Li2ZnGeS4 has a wider band gap (4.07 eV) than Li0.5Zn0.5Ge1.5Ga0.5N3 (3.27 eV). ZnIn2Te4 has a band gap of 1.4 eV. For ZrCo2Zn20, the band gap is zero. The accepted value for the band gap of Na2ZnSnS4 is approximately 3.1 eV. The band gap in Zn0.76Ga0.24N0.24O0.76 amounts to 2.83 eV. Zn0.05Cd0.95S ($E_g$ = 2.48 eV) is a semiconductor. Zn0.11Cd0.89Se is a semiconductor. Its band gap is 1.82 eV. Consider ZnTe, which has a band gap of 2.26 eV. ZnSc2S4 is known to have a band gap of 2.1 eV.